Table 7. Bandgap of some solids
Material	E_g (eV)
Li2ZnGeSe4	2.5
AgInSe2	1.23
Cu2CeSe3	0.22
In4SnSe4	1.6